formula	band gap (experimental) [eV]
Hg4BiSe2Cl5 (P21/c, powder, diffuse reflectance)	2.53
Ba2DySbO6 (Fm-3m, UV-Vis reflectance)	4.52
AlN (P63mc, film, wurtzite, spectroscopic ellipsometry)	6.1
AlAs0.08Sb0.92 (F-43m, film, Indirect X band-edge photoluminescence peak, 0 K)	1.62
CuIn0.85Ga0.15Se2 (I-42d, chalcopyrite (alpha phase), white light reflectometry)	1.1
CuBi(WO4)2 (P1, powder, band-edge photoluminescence)	1.97
SnO2 (P42/mnm, film, UV-visible absorption)	3.5
Ge2SeS (Pnma, polarised absorption and photoreflectance (direct transition))	1.38
GaSe (P-6m2, micro-photoluminescence peak at room temperature)	1.99
TiO2 (I41/amd, film, anatase, UV-Vis transmittance)	3.31
AgO (P21/c, lower end of a quoted experimental range)	1.0
GaSb0.904Bi0.096 (F-43m, zinc blende, photoluminescence)	0.41
Cu3PS3Se (Pmn21, photoelectrochemical analysis)	2.06
BaS2 (C2/c, film, optical transmission, 295 K)	2.7
BiOCl (P4/nmm, nanostructure, tetragonal, UV-vis diffuse reflectance)	3.18
NiO0.96F0.04 (R-3m, film, optical transmission)	3.54
BaZr0.96Fe0.04O3 (Pm-3m, UV-vis diffuse reflectance)	3.4
Sr2CaTeO6 (P21/c, ceramic, monoclinic double perovskite, UV-vis diffuse reflectance)	3.75
ZrTe5 (Cmcm, ARPES, 255 K)	0.04
SiC (R3m, 15-layer polytype, optical)	2.99
AgGaSSe (I-42d, UV-vis absorption edge extrapolation)	2.33
Cu2OSeO3 (P213, cubic chiral, spectroscopic ellipsometry, 15 K)	2.5
BiIO (P4/nmm, nanostructure, diffuse reflectance)	1.85
SnS2 (P-3m1, powder, UV-visible diffuse reflectance edge)	2.13
YTaO4 (C2/c, transmittance)	5.0
CuInTe2 (F-43m, optical absorbance)	1.0
KTbSe4 (P4/nbm, UV-vis reflectance)	1.65
AlSnBO4 (Pnma, powder, UV/Vis diffuse reflectance)	3.73
MgTa2O6 (P42/mnm, absorption edge in optical transmission)	4.28
Mg0.2Zn0.8O (P63mc, film, wurtzite, UV-Vis transmittance and reflectance, 300 K)	3.58
SrMnGe2O6 (C2/c, powder, diffuse reflectance)	3.39
CuI (F-43m, film, optical transmittance)	3.01